{"formula": "LuH2 (Fm-3m): Pressure coefficient of the screened plasma energy (the reflectivity plasma edge, near 750 nm at ambient pressure; not the unscreened Drude value), linear fit under compression within 0 to about 14 GPa; positive means the edge moves to higher energy as pressure rises (sample 2 of 3)", "source": "experimental", "value [meV/GPa]": 12.6}
{"formula": "YVO4 (I41/a): Pressure coefficient dEg/dP of the band gap with all Y replaced by Lu (x = 1, scheelite-type LuVO4), from about 8 to 15 GPa; negative means the gap narrows on compression; unsubstituted scheelite-type YVO4 gives -6.3 meV/GPa in the same study", "source": "experimental", "value [meV/GPa]": -19.7}
{"formula": "PbS (Fm-3m, nanostructure): Hydrostatic pressure coefficient of the lowest exciton peak (confined gap) of 3.7 nm rock-salt PbS nanocrystals, linear fit from ambient to about 5 GPa (negative: red shift under compression)", "source": "experimental", "value [meV/GPa]": -50.1}
{"formula": "MgZn2O3 (P63mc, film): Hydrostatic pressure coefficient dEg/dP of the band gap of wurtzite Mg0.3Zn0.7O at room temperature, up to the rock-salt transition near 7.5 GPa (positive: the gap widens under compression)", "source": "experimental", "value [meV/GPa]": 29}
{"formula": "WS2 (P-6m2, film, 1 layer, 295 K): Pressure coefficient dE/dP of the direct A exciton of monolayer WS2 adhering to silicon, from photoreflectance under hydrostatic pressure below about 1.7 GPa; positive means the energy rises under pressure (the substrate sets the in-plane compression)", "source": "experimental", "value [meV/GPa]": 30}
{"formula": "Ga2HgS4 (I-4): Hydrostatic pressure coefficient dEg/dP of the direct band gap of HgGa2S4, linear fit below 3 GPa (positive: the gap widens under compression); first of two runs, uncertainty ±4 meV/GPa", "source": "experimental", "value [meV/GPa]": 39}
{"formula": "WS2 (P-6m2, film, 1 layer, 295 K): Pressure coefficient dE/dP of the direct A exciton of monolayer WS2 adhering to sapphire, hydrostatic pressure up to about 1.7 GPa; positive means the energy rises under pressure (the stiff substrate sets the in-plane compression)", "source": "experimental", "value [meV/GPa]": 11}